Table 5. Band gap of some solids
Material	$E_g$ (eV)
PrOs4As12	0
W3Os	0
RbOs2O6	0
OsS2	2.0
Cd2Os2O7	0.08
OsTi	0
CoPS	0.4
LaZn3P3	0.4
Rb2AgPS4	2.6
Si4P4Ru	1.9